For Pt₂Y, the energy gap is zero.

What is the energy gap of LaPt₅? It has none, as it is a metal.

Another example is rubidium hexaiodoplatinate(IV) (Rb₂PtI₆), with an energy gap of 1.33 eV.

PtSb is a metallic conductor, and has no energy gap.